Reported measurements

- MgCO3 (R-3c, at 589 nm, along c): refractive index (experimental) 1.509
- CeBr3 (P63/m, at 532 nm): refractive index (experimental) 2.17
- SrBr2(H2O)6 (P321, at 589 nm, along c): refractive index (experimental) 1.54
- Cu2O (Pn-3m, at 671 nm): refractive index (experimental) 2.85
- MnCl2(H2O)2 (C2/m, at 589 nm, middle principal value): refractive index (experimental) 1.613
- ThGeO4 (I41/amd, at 589 nm, along c): refractive index (experimental) 1.954
- Al0.593Ga0.407N (P63mc, film, at 1064 nm, along c): refractive index (experimental) 2.2
- TiO2 (P42/mnm, at 600 nm, along c): refractive index (experimental) 2.89
- Mg3(BO3)2 (Pnnm, at 589 nm, greatest principal value): refractive index (experimental) 1.673
- CaSiO3 (C2/c, at 589 nm, middle principal value): refractive index (experimental) 1.611
- Na2WO6H4 (Pbca, powder, at 589 nm, least principal value): refractive index (experimental) 1.554
- Sb2O3 (Fd-3m, at 589 nm): refractive index (experimental) 2.087
- SrTiO3 (Pm-3m, at 560 nm, 293 K): refractive index (experimental) 2.4254
- Be2BH3O5 (P3c1, at 589 nm, in the basal plane): refractive index (experimental) 1.5817
- SrCO3 (Pnma, powder, at 589 nm, least principal value): refractive index (experimental) 1.517
- TlInS2 (C2/c, at 700 nm, in the basal plane, 300 K): refractive index (experimental) 2.7
- CaMoO4 (I41/a, at 1600 nm, along c): refractive index (experimental) 1.9518
- KCdCl3 (Pnma, powder, at 589 nm, middle principal value): refractive index (experimental) 1.708
- BaFBr (P4/nmm, powder, at 589 nm, along c): refractive index (experimental) 1.724
- MgSiO3 (P21/c, at 589 nm, greatest principal value): refractive index (experimental) 1.66
- TiO2 (P42/mnm, at 589 nm, along c): refractive index (experimental) 2.8893
- Na2Ca2(CO3)3 (Amm2, at 589 nm, greatest principal value, 298 K): refractive index (experimental) 1.57
- BaB4O7 (P21/c, powder, at 589 nm, least principal value): refractive index (experimental) 1.594
- Mg2SiO4 (Pnma, at 589 nm, middle principal value): refractive index (experimental) 1.651